It takes 2.24 eV to lift an electron across the energy gap of GaS0.37Se0.63. The conduction band of Ba3Sc2Cu2Se2O5 lies 3.09 eV above its valence band. For Ag0.5Ga0.5Ge0.5Se2, E_g = 1.86 eV. Another example is Eu4O4Se3, with an energy gap of 1.26 eV. Take the energy gap of TlInGe2Se6 to be 2.38 eV. NaYbSe2 is a semiconductor whose energy gap is 1.9 eV.